compound, source, unit cell
"CaMgSi (Pnma, 296 K)", measured, "a = 7.475 Å, b = 4.427 Å, c = 8.315 Å, 22.93 Å³ per atom"
"K3Gd(BO3)2 (Pnma, 296 K)", measured, "a = 8.959 Å, b = 7.062 Å, c = 11.143 Å"
AlH11SiC3O (C2/c), measured, 10.78 Å³ per atom
"Sr2Ru0.91Ir0.09O4 (I4/mmm, 295 K)", measured, "a = 3.876 Å, c = 12.741 Å"